For Cd(SbO3)2, the bandgap is around 3.48 eV.

CuCrO2 has a 3.2 eV bandgap.

LaCrO3 ($E_g$ = 3.21 eV) is a wide-gap material.

Ti0.77Ge0.23O2 is a wide-gap material with a bandgap of approximately 3.03 eV.

AgAlO2 exhibits a bandgap of around 2.95 eV.

It takes 5.8 eV to lift an electron across the bandgap of Zn4B6O13.

The bandgap of Na2SnO3 is 4.2 eV.

CrO3 is known to have a bandgap of about 2.0 eV.

The bandgap of Pr0.5Sr0.5MnO3 is around 0.3 eV.

$E_g$(YTaO4) = 5.1 eV.